For C14H10, the forbidden gap is approximately 3.9 eV. C2RhU2 has no forbidden gap: it is a metal. BC2N's forbidden gap is 2.0 eV. For cysteine, E_g = 4.68 eV. The forbidden gap of rubidium graphite is 0 eV, as it is metallic. MoVC is a metal (E_g = 0 eV). Hafnium indium carbide (Hf2InC) is metallic, so its forbidden gap is 0 eV. With a forbidden gap of 2.09 eV, B4.3C is a semiconductor. Y2C2Br2 is a metal, with no forbidden gap. It takes approximately 7.5 eV to lift an electron across the forbidden gap of dilithium carbonate.